Measured properties

- Al2O3 (R-3c, polycrystal, load 0.015 N): nanoindentation hardness (measured) 31 GPa